The gap is 2.0 eV in Ag2MnSnS4, against 1.7 eV in AgCd2GaSe4.

AgF2 has a gap of 2.2 eV.

K2Ag2SnS4 has a 2.66 eV gap.

Nb3Ag is a metallic conductor, and has no gap.

The conduction band of Ag6PS5Cl lies around 2.01 eV above its valence band.

YbAgCu4 is metallic, so its gap is 0 eV.

With a gap of around 1.83 eV, Ag2BaSiSe4 is a semiconductor.

With a gap of about 3.1 eV, Ag2Nb4O11 is a wide-gap material.

AgBiO3 is a semiconductor with a gap of 0.87 eV.